Tc2Zr has a band gap of 0 eV. It is a metal. TbMn2O5 is known to have a band gap of about 1.4 eV.